CsSnI2Br
Band gap: 1.4 eV

Cs2Nb4O11
Band gap: 3.7 eV

CsInSe2
Band gap: 2.81 eV

CsZr0.5W1.5O6
Band gap: 3.5 eV

CsInSn2S6
Band gap: 2.47 eV

cesium lithium molybdate
Band gap: 4.2 eV